| Compound | Band gap (eV) |
|---|---|
| CuCrSnSe4 | 0.5 |
| NiCr2O4 | 1.8 |
| Sb1.97Cr0.03Te3 | 0.17 |
| K2Cr3As3 | 0 |